Hg0.85Mn0.15Se (E_g = 0.41 eV) is a narrow-gap material.

Tl2Hg3Te4 is known to have a forbidden gap of around 0.9 eV.

CaHg5 is a metallic conductor, and has no forbidden gap.

E_g(Tl2SnHgSe4) = 1.26 eV.